What is the band gap of CsSnI2Br? It is 1.4 eV. E_g(silver bismuth tetraiodide (AgBiI4)) = 1.72 eV. The accepted value for the band gap of Ag0.65Bi0.45I2 is 1.5 eV. Take the band gap of LiTa3(Bi2O7)2 to be approximately 3.5 eV. It takes around 0.2 eV to lift an electron across the band gap of Ge(BiTe2)2. Cs3Bi1.34Sb0.66Br9 has a 2.49 eV band gap.